By experiment, one obtains for PrAu2Ge2 (I4/mmm, powder, 1.5 K) a unit cell of a = 4.354 Å, c = 10.428 Å.
Measurements on In0.106Sn0.72Pd3.176 (I4/mmm) yield a unit cell of a = 4.074 Å, c = 7.53 Å.